Table 6. Band-gap energy of some solids
Material	E_g (eV)
ditin trisulfide (Sn2S3)	1.1
SnZrSe3	1.07
Na2SrSnS4	3.12
BaSn5	0
Pb0.93Sn0.07Te	0.16
SnS1.6Se0.4	1.9